| Material | Band-gap energy (eV) |
|---|---|
| Ba2Si5N8 | 4.43 |
| Ba2LaBiO6 | 1.6 |
| BaAl2O4 | 5.8 |
| Ba3GeS5 | 3.0 |
| BaPd2As2 | 0 |
| Sr0.98Ba0.02SnO3 | 3.97 |
| Ba2NiWO6 | 3.2 |
| BaRh2 | 0 |
| Ba4Ge3S9Cl2 | 2.91 |
| BaPd(SeO3)2 | 2.15 |